The band gap of Zn3V2TeO10 is 2.96 eV.

NaScTe2 exhibits a band gap of around 1.2 eV.

It takes around 0.77 eV to lift an electron across the band gap of AuIn5Te8.

Zn0.1Cd0.9Te0.1S0.9 is a semiconductor whose band gap is 2.16 eV.

Another example is tellurium (Te), with a band gap of 0.33 eV.

The band gap in cesium tellurium bromide amounts to 2.2 eV.

The accepted value for the band gap of ZnSe0.5Te0.5 is 2.3 eV.

Mn(BiTe2)2 ($E_g$ = 0.17 eV) is a narrow-gap material.

Nb3Te is metallic, so its band gap is 0 eV.

$E_g$(magnesium telluride (MgTe)) = 3.5 eV.